Co2MnSi
Band gap: 0 eV

ErMn6Sn6
Band gap: 0 eV

Ca0.95Mn0.05MoO4
Band gap: 3.76 eV

ZnMn2O4
Band gap: 1.7 eV

Mn3Ge
Band gap: 0 eV

Mn2Ga
Band gap: 0 eV